For Li2SnTeO6, Eg = 4.0 eV.

Ga1.4In0.6O3 (Eg = 3.98 eV) is a wide-gap material.

Ba8Al2IrO14 has a band gap of 0.7 eV.

Li2PtO3's band gap is around 2.3 eV.

UTeO has a band gap of 0 eV. It is a metal.

What is the band gap of NdHfO2N? It is about 3.4 eV.

Another example is LiVO3, with a band gap of approximately 3.1 eV.

Another example is HgO, with a band gap of about 2.2 eV.

The band gap in Sr3GeOSe4 amounts to about 3.52 eV.

CaSnO3 is a wide-gap material whose band gap is about 4.4 eV.